For Sb2Se1.5Te1.5, $E_g$ = 0.09 eV.

It takes 2.9 eV to lift an electron across the energy gap of Na2ZnSe2.

LiCu3TiSe4 possesses an energy gap of 1.86 eV.

CdSe0.4Te0.6 has an energy gap of 1.4 eV.

Another example is GaTe0.6Se0.4, with an energy gap of 1.78 eV.

Sb0.4Bi0.6SeI has a 1.34 eV energy gap.

CdSe is known to have an energy gap of 1.74 eV.

Consider Ag8SnSe6, which has an energy gap of approximately 0.82 eV.

Another example is Cu1.97Zn0.98Ge0.09Si0.93Se4, with an energy gap of around 2.04 eV.

Take the energy gap of SnSe to be around 0.9 eV.